Sr2FeNbO6 has a 2.06 eV band gap. Ba2DySbO6 possesses a band gap of 4.52 eV. Ti(SnO2)2 is a semiconductor with a band gap of 1.5 eV. Take the band gap of GeO2 (rutile) to be approximately 4.68 eV. The conduction band of InGaZn9O12 lies 3.02 eV above its valence band. Sr2SnO4's band gap is approximately 4.6 eV.